OsS₂ is known to have a forbidden gap of around 2.0 eV.

PrOs₄Sb₁₂ is a metal (Eg = 0 eV).

HfOsP is a metal (Eg = 0 eV).

What is the forbidden gap of Ca₂FeOsO₆? It is approximately 1.2 eV.

Os is a metal, with no forbidden gap.

OsAsS is a semiconductor. Its forbidden gap is about 1.3 eV.